| Crystal | E_g (eV) |
|---|---|
| PbTa2V2O11 | 2.24 |
| Pb2VO2(SeO3)2Cl | 2.41 |
| YVO3 | 1.7 |
| LiMgP0.83V0.17O4 | 3.9 |
| vanadium tetrasulphide (VS4) | 1.0 |
| Cu3O4V | 1.17 |